Ca(FeAs)2 (I4/mmm): Interlayer As-As distance at the x = 1 end of Ca(Fe1-xNix)2As2 (all Fe replaced by Ni), shortened continuously from 313 pm in CaFe2As2 | measured | value 260 pm
Te2Br (Pnma, 293 K): Te-Cl bond length for Cl replacing Br on the halogen site with the longer bonds (Te4-Cl2) in Te2Br0.76Cl0.24; Te-Br on the same site of this crystal is 300.7 pm | measured | value 297.6 pm
Ba(FeAs)2 (I4/mmm): Fe-P bond length in BaFe2As2 with 47% of the As replaced by P (the Fe-As bond in the undoped crystal is 239.82 pm) | measured | value 228.9 pm
Y2Si2O7 (C2/m): Lattice constant b (unique axis) of Y2Si2O7 in the zeta form (P21/m, two formula units per cell) instead of the C2/m beta form; the absolute value in the P21/m cell, not a difference | measured | value 806.47 pm
Ca(FeAs)2 (I4/mmm): Interlayer As-As distance in unsubstituted CaFe2As2, the x = 0 end of the Ca(Fe1-xNix)2As2 series, along which it shortens continuously as Ni replaces Fe | measured | value 313 pm